composition & method & band gap [eV] \\
\hline
PbO (P4/nmm, tetragonal alpha-PbO, optical measurement) & experiment & 1.9 \\